| Compound | $E_g$ (eV) |
|---|---|
| Y2C2Cl2 | 0 |
| FeC2(SN)2 | 3.2 |